For TlGaSn₂Se₆, the band gap is about 1.86 eV.

Going from In0.8Ga1.2HgSe4 to Fe1.4Ga0.6O3, the band gap rises from 1.89 eV to 2.46 eV.

Nb₅Ga₃ is a metallic conductor, and has no band gap.

PdGa₅ has a band gap of 0 eV. It is a metal.

The band gap of LiGa₂Rh is 0 eV, as it is metallic.

FeGa2.634Al0.366 is characterized by a band gap of 0.4 eV.

LiGaO₂ has a band gap of about 5.6 eV.

It takes approximately 1.54 eV to lift an electron across the band gap of Ga0.2In0.8P.

What is the band gap of Ga₄Fe₃? It has none, as it is a metal.